Table 1. Energy gap of some solids
Material	Eg (eV)
KSrCO3F	6.36
indium(III) fluoride	8.2
nickelous fluoride	9.0
LaSeF (P4/nmm)	2.2
thorium nitride fluoride	3.0
K3WO3F3	4.3